Measured properties

| composition | unit cell, lab-measured |
|---|---|
| AgScO2 (R-3m, 3-layer polytype, powder) | a = 3.211 Å, c = 18.538 Å |
| Mn0.083Pt0.917 (Fm-3m) | a = 3.916 Å |
| LaScO3 (Pnma) | a = 5.791 Å, b = 8.095 Å, c = 5.68 Å, 13.31 Å³ per atom |
| Sr2CeIrO6 (P21/c, powder, 4 K) | a = 5.824 Å, b = 5.84 Å |
| Al3Pb5F19 (P-1) | 13.59 Å³ per atom |
| Ti0.26Hf0.24Zr0.26V0.24 (Im-3m, BCC solid solution) | a = 3.415 Å |
| FeAsO4 (P21/c) | 12.36 Å³ per atom |
| C7H6CuN5 (P21, 298 K) | 10.65 Å³ per atom |
| HgCu2SnSe4 (I-42m) | a = 5.83 Å |
| Y0.5La1.5Ni7 (P63/mmc, hexagonal 2H, Ce2Ni7-type) | a = 5.04 Å, c = 24.509 Å |
| YNi2.5Ga2.5 (P6/mmm) | a = 8.845 Å, c = 4.076 Å |
| TiSi2 (Fddd) | a = 4.773 Å, b = 8.236 Å, c = 8.523 Å, 13.96 Å³ per atom |
| CrPb5O8 (P21/c, 295 K) | 18.01 Å³ per atom |
| CaAgAs (P-62m) | a = 7.204 Å, c = 4.27 Å, 21.32 Å³ per atom |
| Ti4Bi2O11 (C2/c) | 12.20 Å³ per atom |
| LaSiBO5 (P31) | a = 6.815 Å, c = 6.758 Å, 11.33 Å³ per atom |
| PrRh2Zn20 (Fd-3m, cubic CeCr2Al20-type, 293 K) | a = 14.27 Å |
| WS2 (P63/mmc, 2H) | a = 3.153 Å, c = 12.323 Å |
| Er2Te4O11 (C2/c) | 14.23 Å³ per atom |
| HgH16C6N4Cl2 (C2/c, 293 K) | 11.09 Å³ per atom |
| Ba3Nb2CoO9 (P-3m1, powder, 295 K) | a = 5.774 Å, c = 7.085 Å |
| SrRh2B2 (Fddd) | c = 10.672 Å |
| KLiZnS2 (I4/mmm) | a = 3.998 Å, c = 13.262 Å |
| CaMnGe (P4/nmm) | a = 4.237 Å, c = 7.197 Å, 21.53 Å³ per atom |
| Te2P2O9 (Cc, 298 K) | 13.21 Å³ per atom |
| La2CuO4 (Cmce, powder) | a = 5.356 Å |
| Ti6Si2B (P-62m, polycrystal, 295 K) | a = 6.803 Å, c = 3.337 Å |
| BaLi2Mg2Ge2 (R-3m, 298 K) | a = 4.607 Å, c = 26.14 Å, 22.88 Å³ per atom |
| CsMnTe2 (I-4m2, powder) | c = 15.527 Å |
| C6H3O2NCl2 (P21/m, 293 K) | 13.26 Å³ per atom |
| CuBH9C5NCl3O3 (Cc, 100 K) | 11.38 Å³ per atom |
| CsPbF3 (Pm-3m) | a = 4.775 Å, 21.77 Å³ per atom |